The bandgap is 7.0 eV for burnt lime (CaO), 0.64 eV for Ca5In2Sb6, 1.7 eV for dicalcium cuprate (Ca2CuO3), 2.23 eV for Cd0.37Zn0.63Se, 1.46 eV for BaCd2P2, 1.74 eV for Cd2P3I, 2.1 eV for MnCdTe2, 2.49 eV for Zn0.83Cd0.17Se, 2.05 eV for SrCdSnS4 and 2.95 eV for Al2CdSe4.